Reported measurements

Fe (Im-3m, film, 14.3 nm): Magnetoelastic coupling coefficient B2 of a 100-monolayer bcc Fe(001) film on GaAs(001), uncertainty 1.3 MJ/m3: slope of the magnetic anisotropy energy density with engineering shear strain, in f = B2(a1 a2 e6 + a1 a3 e5 + a2 a3 e4), measured for in-plane shear by switching the magnetization between [110] and [1-10]. In a cubic crystal, positive means that tensile strain along [111] makes [111] a harder magnetic axis by measurement -> value 10.6 MJ/m3